[lab-measured] KTaO3 (Pm-3m, powder, 300 K): highest zone-centre phonon = 543 cm⁻¹
[lab-measured] GaAs0.29P0.71 (F-43m): highest zone-centre phonon = 372.2 cm⁻¹